{"formula": "SrO (Fm-3m, 1100 K): Sr-rich edge of the miscibility gap of rock-salt Ca1-xSrxO at 1100 K, as the Sr fraction x (so SrO dissolves up to 29 mol% CaO); it coexists with a Ca-rich phase of x = 0.24", "source": "experimental", "value [Sr mole fraction]": 0.71}